Experimental results

BN (P63/mmc, hexagonal (hBN), in the basal plane) was studied experimentally, and its static permittivity equals 6.96.